UBe13
Forbidden gap: 0 eV

FeBe2
Forbidden gap: 0 eV

RuBe2
Forbidden gap: 0 eV

Cd0.9Be0.1Te
Forbidden gap: 1.72 eV

BeAl2O4
Forbidden gap: 9.0 eV

Be22W
Forbidden gap: 0 eV